It takes about 2.42 eV to lift an electron across the band gap of CsSnBr0.99Cl2.01.

K2Na2Sn3S8 exhibits a band gap of about 2.38 eV.

For La2SnSe5, Eg = 1.65 eV.

UPt2Sn has no band gap: it is a metal.

The band gap of AuSn2 is 0 eV, as it is metallic.

The accepted value for the band gap of Cs2SnCl6 is 3.9 eV.

Take the band gap of CdSnP2 to be about 1.17 eV.

TiSnO3 has a 1.82 eV band gap.

Take the band gap of Pb0.8Sn0.2Te to be 0.2 eV.

The accepted value for the band gap of SnSe is 0.9 eV.